| Crystal | $E_g$ (eV) |
|---|---|
| BC2N | 2.0 |
| copper metaborate | 4.0 |